Tl₂Te₃ possesses a band gap of around 0.7 eV.

CsTl0.9Cl3 has a wider band gap (2.5 eV) than TlS (0.9 eV).

AgTlTe₂ possesses a band gap of around 0.6 eV.